Laboratory data

[measured] Ti (P63/mmc, polycrystal): Enthalpy of the composition-invariant bcc (beta) to hcp (massive alpha) transformation in Ti with 17.5 wt% (8.6 at%) Ag, H(hcp) minus H(bcc) at the transformation temperature; negative means heat is released (uncertainty 40 cal/mol): value = -525 cal/mol
[measured] Fe (Im-3m, 1185 K): Enthalpy of the bcc (alpha) to fcc (gamma) transformation of iron at its transition temperature, 912 °C, and ambient pressure; H(fcc) minus H(bcc), positive means heat is absorbed on forming fcc: value = 211 cal/mol
[measured] HgS (P3221, powder): Directly determined enthalpy of the transition from cinnabar to zinc-blende HgS (metacinnabar), H(zinc blende) minus H(cinnabar), per mole of HgS; positive means cinnabar is lower: value = 950 cal/mol